Table 3. Band-gap energy of some solids
Material	E_g (eV)
antimony selenide bromide (SbSeBr)	1.84
CuGaSSe	2.08